Li0.95Zn0.05Ge1.95Ga0.05N3 exhibits a gap of 3.81 eV. Mg2Ge0.8Si0.2 is a semiconductor. Its gap is approximately 0.71 eV.